AgGaSiSe4 is known to have a band gap of 2.63 eV. $E_g$(barium triselenide (BaSe3)) = 1.6 eV. The band gap of CuIn5Se8 (1.32 eV) is narrower than that of copper zinc germanium selenide (1.63 eV).